Experimental results

Tc2As3 (P-1) | measured | unit cell 16.36 Å³ per atom
SrY2O4 (Pnma, powder) | measured | unit cell b = 3.412 Å
CuMoO4 (P-1) | measured | unit cell a = 4.737 Å, b = 4.872 Å, c = 5.864 Å
VP2O7 (P21, powder) | measured | unit cell a = 4.772 Å, b = 7.871 Å, c = 6.862 Å
Cl (Cmce, 55 K) | measured | unit cell a = 6.18 Å, b = 4.417 Å, c = 8.171 Å, 27.89 Å³ per atom
Na3HTe (Pm-3m, powder, cubic antiperovskite, 300 K) | measured | unit cell a = 4.763 Å
Cs4SnO4 (P21/c) | measured | unit cell 25.88 Å³ per atom
Cr1.04Au3.96 (I4/m) | measured | unit cell a = 6.398 Å, c = 4.046 Å
Zr2Te4Cl2O11 (P-1, 100 K) | measured | unit cell 16.95 Å³ per atom
Er2CoAl4Ge2 (I4/mmm) | measured | unit cell a = 4.097 Å, c = 19.331 Å
C3H3Cl (P-1, 262 K) | measured | unit cell 11.35 Å³ per atom
LiBeH4NF4 (Pca21) | measured | unit cell a = 9.022 Å, b = 5.288 Å, c = 8.623 Å, 9.35 Å³ per atom
SrPbO3 (Pnma, powder, 14 K) | measured | unit cell b = 8.294 Å
EuSe (Fm-3m) | measured | unit cell a = 6.191 Å
Yb5In2Sb6 (Pbam) | measured | unit cell a = 7.399 Å, b = 23.001 Å, c = 4.514 Å, 29.55 Å³ per atom
LaCrO3 (Pnma, 293 K) | measured | unit cell a = 5.483 Å, b = 7.769 Å, c = 5.522 Å, 11.76 Å³ per atom
B5H8NO12 (C2/c) | measured | unit cell 11.04 Å³ per atom
PdSe2O5 (C2/c) | measured | unit cell b = 5.569 Å
AsPdS (P213) | measured | unit cell a = 5.951 Å, 17.56 Å³ per atom
TlTbP2Se6 (P21, powder, 293 K) | measured | unit cell c = 10.175 Å
Bi1.95Sb0.05Se3 (R-3m) | measured | unit cell c = 28.636 Å
Sm0.995La0.005F3 (P-3c1, 293 K) | measured | unit cell a = 6.963 Å, c = 7.132 Å
ZrTe2Cl12 (R-3c) | measured | unit cell a = 11.318 Å, c = 70.909 Å, 29.13 Å³ per atom
Ni0.4Cu0.6Co2S4 (Fd-3m, nanostructure) | measured | unit cell a = 9.43 Å